Band gap
- CsCu2Br3: 3.89 eV
- ditellurium bromide: 0.6 eV
- rubidium bromide: 7.4 eV
- tin(II) bromide: 3.4 eV
- Cs3Bi0.4Sb1.6Br9: 2.47 eV
- Cs2AgBr2I: 3.53 eV